Consider AgInSnSe₄, which has a bandgap of 0.94 eV.

Tl₂SnHgSe₄ is a semiconductor whose bandgap is about 1.26 eV.